Au has a band gap of 0 eV. It is a metal. U3Au3Sn4 has no band gap: it is a metal.